Band gap
- C₂CoTh: 0 eV
- Y₃Co: 0 eV